The accepted value for the band gap of C30H38N2O2S2 is around 2.52 eV.

The accepted value for the band gap of ScV0.1P0.9O4 is around 4.24 eV.